For thorium dicarbide, the band gap is zero.

What is the band gap of Sc3CoC4? It has none, as it is a metal.

Take the band gap of C4H4N6O5 to be 2.45 eV.

CoC2(SN)2's band gap is approximately 3.2 eV.

Another example is CF0.5, with a band gap of around 2.2 eV.

Heptachromium tricarbide is a metal, with no band gap.